What is the band gap of CeRu4P12? It is about 0.08 eV.

RuP4 is characterized by a band gap of about 0.38 eV.

For NaSnP, Eg = 0.95 eV.

GaInP2 has a band gap of 1.9 eV.